Laboratory data

YbIn (Pm-3m) by measurement -> unit cell a = 3.808 Å, 27.60 Å³ per atom
SrAl2P2O8F2 (P212121) by measurement -> unit cell a = 4.666 Å, b = 12.026 Å, c = 12.199 Å, 11.41 Å³ per atom
LiNiPO4 (Pnma, olivine, orthorhombic, Pnma setting, 300 K) by measurement -> unit cell a = 10.03 Å, b = 5.847 Å, c = 4.677 Å
Cs2WCl6 (Fm-3m, powder) by measurement -> unit cell a = 10.326 Å
Ba3U2As4O19 (C2/c, 293 K) by measurement -> unit cell 15.69 Å³ per atom
Th3N4 (R-3m) by measurement -> unit cell a = 3.873 Å, c = 27.384 Å, 16.94 Å³ per atom
RbCuO (I4/m) by measurement -> unit cell a = 9.56 Å, c = 5.81 Å, 22.12 Å³ per atom
BaYb2Si3O10 (P21/m) by measurement -> unit cell 13.26 Å³ per atom
Fe (Fm-3m) by measurement -> unit cell a = 3.591 Å, 11.58 Å³ per atom
Cr2WO6 (P42/mnm, powder, 4 K) by measurement -> unit cell a = 4.583 Å, c = 8.853 Å
SnBi4Te7 (P-3m1, powder, 300 K) by measurement -> unit cell a = 4.399 Å, c = 23.988 Å
C7H6S5 (P-1, 291 K) by measurement -> unit cell 13.97 Å³ per atom